The band gap of MnB2 is 0 eV, as it is metallic. What is the band gap of MnPt? It has none, as it is a metal.